Bandgap
- lead(II) selenate: 4.3 eV
- Bi0.5Na0.5TiO3: 3.3 eV